With a band gap of approximately 1.38 eV, CuCo₂O₄ is a semiconductor.

The valence and conduction bands of MnCu₂GeSe₄ are separated by 1.48 eV.

With a band gap of 1.01 eV, Cu1.95Zn1.1Sn0.96Se4 is a semiconductor.

ScCuCa0.01O2 is a wide-gap material with a band gap of approximately 3.91 eV.

RbCuZrSe₃ exhibits a band gap of 0.95 eV.

Another example is Li₃CuO₃, with a band gap of 0.88 eV.

What is the band gap of Cu₉Al₄? It has none, as it is a metal.

With a band gap of 2.23 eV, CuTaO₃ is a semiconductor.

The band gap of Cu2Ga2.4ZnS5.6 is approximately 2.3 eV.

With a band gap of around 1.45 eV, CuSe₂Cl is a semiconductor.